For RuGa₂, E_g = 0.42 eV.

It takes approximately 2.4 eV to lift an electron across the gap of CuGa₃S₅.

The conduction band of Ga0.2In1.8Se3 lies around 1.98 eV above its valence band.

Take the gap of Ga0.6In0.4As to be approximately 0.9 eV.

With a gap of 1.86 eV, Ag0.5Ga0.5Ge0.5Se2 is a semiconductor.

GaP0.5As0.5 is characterized by a gap of 2.03 eV.

How wide is the gap in CdGa₂S₄? It's approximately 3.44 eV.

E_g(EuGa₂Te₄) = 1.1 eV.

GaInO₃ is a wide-gap material whose gap is approximately 3.3 eV.

Ga2.25As0.75Se2.25 is known to have a gap of 1.7 eV.